AgTlSe₂
Energy gap: 0.72 eV

silver bismuthate (AgBiO₃)
Energy gap: 0.87 eV